Band-gap energy
- NdMo6S8: 0 eV
- CsCuZrS3: 1.42 eV